formula	unit cell (measured)
Mn1.2Co1.8TeO6 (R-3, 295 K)	a = 8.706 Å, c = 10.551 Å
CdH3C4S2N3 (Pbca, 200 K)	a = 8.975 Å, b = 14.299 Å, c = 13.094 Å, 16.16 Å³ per atom
BaPd2As2 (P4/mmm, powder, CeMg2Si2-type, primitive tetragonal)	a = 4.344 Å, c = 5.754 Å
CsVPO5 (P212121, 296 K)	a = 7.367 Å, b = 7.615 Å, c = 9.803 Å, 17.18 Å³ per atom
TiIN (Pmmn)	a = 3.515 Å, b = 3.941 Å, c = 8.955 Å, 20.68 Å³ per atom
K3Fe5F15 (Pba2)	a = 12.637 Å, b = 12.75 Å, c = 3.986 Å, 13.96 Å³ per atom
CrH6C5NClO3 (Cc, 120 K)	11.87 Å³ per atom
Ca(MnSb)2 (P-3m1)	a = 4.536 Å, c = 7.493 Å